Values from experiment

composition, source, unit cell
ReTeS (F-43m), experimental, "a = 10.057 Å, 21.19 Å³ per atom"
K2IrF6 (P-3m1), experimental, "a = 5.789 Å, c = 4.651 Å, 15.00 Å³ per atom"
RbLu3F10 (Cmce), experimental, "a = 8.435 Å, b = 13.182 Å, c = 16.013 Å, 15.90 Å³ per atom"
"Na3SrB5O10 (P-1, 293 K)", experimental, 11.83 Å³ per atom
CdI2 (R3m), experimental, "a = 4.24 Å, c = 123.03 Å, 35.47 Å³ per atom"
"NaC4O6N3H6 (P21/c, 293 K)", experimental, 10.50 Å³ per atom
Mn3SnN (Pm-3m), experimental, a = 4.06 Å
Gd2Ni17 (P63/mmc), experimental, "a = 8.43 Å, c = 8.04 Å, 13.02 Å³ per atom"
"Ho5Pt2In4 (Pbam, polycrystal, 295 K)", experimental, "a = 7.973 Å, b = 17.999 Å"
"Al0.76Zn0.24 (Fm-3m, 295 K)", experimental, a = 4.029 Å
Ca1.013Fe1.957Al0.015Cr0.011Ti0.004Mg0.003O4 (Pnma), experimental, "a = 9.218 Å, b = 3.018 Å, c = 10.693 Å"
"LaCrO4 (P21/c, powder)", experimental, b = 7.235 Å
"K2Na2Sm4Ta2O13 (C2/c, 294 K)", experimental, 15.02 Å³ per atom
"RbIrF6 (R-3, powder)", experimental, a = 7.639 Å
"CdH5C5N4Cl3 (P21/c, 298 K)", experimental, 13.74 Å³ per atom
"CoF2 (P42/mnm, 293 K)", experimental, "a = 4.696 Å, c = 3.179 Å, 11.68 Å³ per atom"